According to lab measurements, Ti0.8Nb0.2O0.0021 (Cmcm) has a unit cell of a = 3.16 Å, b = 4.85 Å, c = 4.65 Å. According to lab measurements, C10H10Cl4N2Zn (P21/c, 173 K) has a unit cell of a = 7.651 Å, b = 19.765 Å, c = 9.501 Å. In the laboratory, CeGe2Ir2 (P4/nmm) shows a unit cell of a = 4.24 Å, c = 10.09 Å, 18.14 Å³ per atom. In the laboratory, Li0.9748Nb1.005O3 (R3c) shows a unit cell of a = 5.146 Å, c = 13.843 Å. In the laboratory, Rb2VAgS4 (Fddd) shows a unit cell of a = 5.82 Å, b = 13.359 Å, c = 23.184 Å, 28.16 Å³ per atom. In the laboratory, Ba4In2Te2S5 (P4/mbm) shows a unit cell of a = 8.367 Å, c = 11.04 Å. In the laboratory, Li5Sn2 (R-3m) shows a unit cell of a = 4.74 Å, c = 19.83 Å, 18.37 Å³ per atom. In the laboratory, Bi2YbO4Cu2Se2 (I4/mmm, powder, 295 K) shows a unit cell of a = 3.844 Å, c = 24.424 Å. According to lab measurements, Ca2NiWO6 (P21/c, powder, 295 K) has a unit cell of a = 5.403 Å. In the laboratory, Dy2Mo3H2Se2O17 (P21/m, 293 K) shows a unit cell of 13.03 Å³ per atom. According to lab measurements, Mn7Sb10Br8O18 (P-1, 293 K) has a unit cell of 19.50 Å³ per atom. According to lab measurements, ScPO4 (I41/amd, powder) has a unit cell of a = 6.573 Å, c = 5.792 Å.